Table 6. Band gap of some solids
Material	$E_g$ (eV)
LaPd2B2C	0
lanthanum phosphate	8.7
LaRuSi3	0
LaNi2	0